The gap in CdSe0.4Te0.6 amounts to about 1.4 eV.

The valence and conduction bands of CuGaSe0.75Te1.25 are separated by 1.44 eV.

The valence and conduction bands of Mg3Pb3TeP2O14 are separated by 4.96 eV.

Ga2SeTe2 possesses a gap of around 1.27 eV.